barium tetratitanate
Band gap: 3.7 eV

CeClO
Band gap: 3.05 eV

sodium nitrite
Band gap: 3.14 eV

strontium niobium oxynitride (SrNbO2N)
Band gap: 1.8 eV

Ca2FeOsO6
Band gap: 1.2 eV

magnesium tungstate (MgWO4)
Band gap: 4.06 eV